Laboratory data

When Sr2RhTaO6 (I4/m, powder) is measured, the unit cell is c = 7.917 Å.

When ErB4Rh4 (P42/nmc) is measured, the unit cell is a = 5.292 Å, c = 7.379 Å, 11.48 Å³ per atom.

Researchers measured Cu3Sb0.98Sn0.02Se3.75S0.25 (I-42m, tetragonal permingeatite) and found that its unit cell is a = 5.636 Å, c = 11.223 Å.

When SrCO3 (Pnma) is measured, the unit cell is a = 5.997 Å, b = 5.09 Å, c = 8.358 Å, 12.76 Å³ per atom.

When AgCN (R3m, powder, 10 K) is measured, the unit cell is a = 5.905 Å.

Researchers measured Al2Fe3Si3O12 (Ia-3d) and found that its unit cell is a = 11.5 Å, 9.51 Å³ per atom.

Researchers measured Sr2Ta2O7 (Cmcm) and found that its unit cell is a = 3.938 Å, b = 27.199 Å, c = 5.693 Å.

Researchers measured C7H13ClN2O (P-1) and found that its unit cell is 9.50 Å³ per atom.